Measured properties

Q: What unit cell has been measured for PrAuAs2 (P4/nmm, powder)?
A: a = 4.09 Å, c = 10.212 Å.

Q: What unit cell has been measured for NaCoF3 (Pnma, powder)?
A: b = 7.793 Å.

Task: give the experimental result for MgSO4 (Pnma, powder, 300 K).
Answer: unit cell b = 6.709 Å

Task: give the experimental result for C12H7Br4N (P21, 200 K).
Answer: unit cell 13.65 Å³ per atom

Q: What unit cell has been measured for NaAlSi2O6 (C2/c, 139 K)?
A: 10.03 Å³ per atom.

Q: What unit cell has been measured for TmAl7Au3 (R-3c)?
A: a = 7.998 Å, c = 20.922 Å, 17.56 Å³ per atom.

Q: What unit cell has been measured for HoB2C2 (P4/mbm, polycrystal)?
A: c = 3.537 Å.

Q: What unit cell has been measured for K2AgBi (C2221)?
A: a = 10.56 Å.

Q: What unit cell has been measured for USO6 (P21/c)?
A: 15.08 Å³ per atom.

Task: give the experimental result for Rb2O2 (Immm).
Answer: unit cell c = 7.075 Å

Task: give the experimental result for GdMgAu (P-62m).
Answer: unit cell a = 7.563 Å, c = 4.127 Å, 22.72 Å³ per atom

Q: What unit cell has been measured for TiIr3 (Pm-3m)?
A: a = 3.845 Å, 14.21 Å³ per atom.

Q: What unit cell has been measured for VMoO5 (P4/n)?
A: a = 6.608 Å, c = 4.265 Å, 13.30 Å³ per atom.

Task: give the experimental result for GdFe4Cu3O12 (Im-3, 300 K).
Answer: unit cell a = 7.332 Å, 9.85 Å³ per atom

Q: What unit cell has been measured for Ti1.35Zr3.65Sn3 (P63/mcm)?
A: a = 8.337 Å, c = 5.662 Å.

Q: What unit cell has been measured for Pb0.667Cd0.333F2 (Fm-3m)?
A: a = 5.732 Å.

Q: What unit cell has been measured for AuSbTe (C2/c)?
A: a = 11.947 Å, b = 4.481 Å, c = 12.335 Å.

Q: What unit cell has been measured for EuCu1.82Sb2 (P4/nmm, 295 K)?
A: a = 4.488 Å, c = 10.778 Å.

Q: What unit cell has been measured for Cd4Te6Cl6O13 (P-1, 293 K)?
A: 17.57 Å³ per atom.

Task: give the experimental result for Li1.075Cr0.075Ni0.35Mn1.5O4 (Fd-3m, powder, cubic spinel).
Answer: unit cell a = 8.17 Å

Task: give the experimental result for V (Im-3m, polycrystal).
Answer: unit cell a = 3.029 Å

Task: give the experimental result for ScGa2Ni (Cmcm).
Answer: unit cell a = 4.037 Å, b = 9.552 Å, c = 6.467 Å, 15.59 Å³ per atom

Q: What unit cell has been measured for Th0.85U0.1Ca0.05Ti2O6 (C2/m, doped, brannerite (monoclinic))?
A: a = 9.817 Å.

Q: What unit cell has been measured for CuH16C12Br2N4O2 (P-1, 130 K)?
A: 10.48 Å³ per atom.